Na₂Cr₃As₃ is a metallic conductor, and has no band gap. What is the band gap of Na₂Ga₂SiS₆? It is 3.93 eV. Consider NaFe(WO₄)₂, which has a band gap of 2.3 eV. Ba₃NaN has no band gap: it is a metal.